Table 9. Band gap of some solids
Material	$E_g$ (eV)
K₃Ta₂AsS₁₁	2.21
GaAs0.2Sb0.8	0.68
Cd3As1.32P0.68	0.23
diiron arsenide (Fe₂As)	0